What is the band gap of Tm(FeGe)2? It has none, as it is a metal. BaFe2(PO4)2 is a semiconductor. Its band gap is approximately 1.5 eV.